Experimental results

Measurements on SnSe (Pnma, nanostructure, diffuse reflectance) yield a band gap of 0.79 eV.
Measurements on Cu3NaSn2O6 (C2/c, powder, diffuse reflectance at room temperature) yield a band gap of 2.2 eV.
By experiment, one obtains for ZnGa2Se4 (I-4, powder, diffuse reflectance, 295 K) a band gap of 2.47 eV.
Measurements on Ga4SnS7 (Pc) yield a band gap of 3.1 eV.
By experiment, one obtains for WO3 (P21/c, film, monoclinic, UV-Vis-NIR absorption) a band gap of 2.96 eV.
Measurements on Bi1.08Sn0.02Sb0.9Te2S (R-3m, doped, tetradymite, rhombohedral, ARPES with K surface doping, 15 K) yield a band gap of 0.35 eV.
By experiment, one obtains for Cd0.975Ni0.025S (F-43m, nanostructure, diffuse reflectance edge) a band gap of 2.54 eV.
Measurements on TiO2 (I41/amd, nanostructure, anatase, UV-visible diffuse reflectance) yield a band gap of 3.11 eV.
By experiment, one obtains for CsAgCdS2 (I4/mmm, diffuse reflectance) a band gap of 2.42 eV.
Measurements on Ba3Lu4O9 (R3, powder, diffuse reflectance) yield a band gap of 5.64 eV.
By experiment, one obtains for Ti(SnO2)2 (P42/mbc, powder, surface photovoltage spectroscopy) a band gap of 1.5 eV.
By experiment, one obtains for Al0.66In1.34Se3 (P61, optical absorption edge) a band gap of 2.2 eV.
Measurements on CdSe0.23Te0.77 (F-43m, room-temperature photoluminescence) yield a band gap of 1.43 eV.
By experiment, one obtains for VS4 (C2/c, film, optical reflectance and transmittance) a band gap of 1.35 eV.
By experiment, one obtains for GeS0.91Se0.09 (Pnma, diffuse reflectance) a band gap of 1.56 eV.
By experiment, one obtains for Rb2Cd(SeO3)2 (R-3m, powder, UV-vis diffuse reflectance) a band gap of 4.75 eV.
By experiment, one obtains for WO2Cl2 (Cc, UV-vis diffuse reflectance) a band gap of 2.8 eV.
By experiment, one obtains for Bi2MoO6 (Pca21, powder, orthorhombic gamma (Aurivillius), UV-visible diffuse reflectance) a band gap of 2.64 eV.
Measurements on InSe (P63/mmc) yield a band gap of 1.28 eV.
Measurements on TlPbI3 (Cmcm, powder, diffuse reflectance, 295 K) yield a band gap of 2.23 eV.
By experiment, one obtains for Cu2BaSnS4 (P31, film, trigonal P31, spectroscopic ellipsometry with Elliott fit, 300 K) a band gap of 2.13 eV.
Measurements on BaCu2GeS4 (P3121, powder) yield a band gap of 2.47 eV.
Measurements on GeS0.82Se0.18 (Pnma, diffuse reflectance) yield a band gap of 1.52 eV.
By experiment, one obtains for SnI2(O3F)2 (P21) a band gap of 4.08 eV.
By experiment, one obtains for SnPb2Se3 (Fm-3m, infrared Landau-level magneto-spectroscopy, 2 K) a band gap of 0.1 eV.
By experiment, one obtains for Ni0.968Nb0.032O (R-3m, film, optical transmittance) a band gap of 3.6 eV.
Measurements on SmNbO4 (C2/c, powder, monoclinic fergusonite, UV-vis diffuse reflectance) yield a band gap of 4.95 eV.
By experiment, one obtains for AgGaSe2 (I-42d, powder, room-temperature reflectance) a band gap of 1.76 eV.
Measurements on P0.3As0.7 (Cmce, absorption edge from polarised infrared reflection) yield a band gap of 0.26 eV.
Measurements on TlBiP2S6 (P21, optical) yield a band gap of 1.81 eV.
Measurements on Cu2ZnSn0.5Si0.5S4 (I-4, optical gap) yield a band gap of 1.7 eV.
By experiment, one obtains for CdSe (P63mc, film, hexagonal (wurtzite), optical transmission and reflection) a band gap of 1.7 eV.